Eg(Pb7Sb8S19) = 1.4 eV.

The accepted value for the gap of BaS is 3.8 eV.

CeSF has a gap of approximately 2.08 eV.

With a gap of around 2.48 eV, Zn0.05Cd0.95S is a semiconductor.